Some typical values of the band gap are 2.38 eV for Ce₄Si₃S₁₂, 2.4 eV for Y6Si2.5S14, 1.23 eV for KBiS₂ (alloy), 2.0 eV for LaS₃Y, 2.34 eV for Eu₂MnGe₂S₆O and 1.5 eV for chromium sulfur bromide (CrSBr).